Values from experiment

Ti4Co2O (Fd-3m, eta-carbide (filled Ti2Ni type), calorimetric) was studied experimentally, and its Debye temperature equals 386 K. BaCu2SnS4 (P31, polycrystal, calorimetric) was studied experimentally, and its Debye temperature equals 275.4 K. CaO (Fm-3m, elastic) was studied experimentally, and its Debye temperature equals 648 K. TaSe2 (P-3m1, calorimetric) was studied experimentally, and its Debye temperature equals 206 K.